Bandgap
- Cu2.06Zn1.02Ge0.57Si0.41Se4: 1.54 eV
- Cu₂O: 2.1 eV
- CuAlBr₃Cl: 4.39 eV
- Cu: 0 eV
- Cu1.95Zn1.1Sn0.96Se4: 1.01 eV
- Cu₃PS₃Se: 2.06 eV
- CuPb₁₃Sb₇S₂₄: 1.44 eV
- Cu0.55Ag0.4InTe2: 0.89 eV
- Cu₃ScS₃: 1.86 eV
- Cu₂MnSnSe₄: 0.88 eV